CdSb
Band-gap energy: 0.45 eV

Mg(SbO3)2
Band-gap energy: 4.05 eV

PtSbS
Band-gap energy: 0 eV

CaFe4Sb12
Band-gap energy: 0 eV

La4Sb3
Band-gap energy: 0 eV

Rb3Sb2Br9
Band-gap energy: 2.48 eV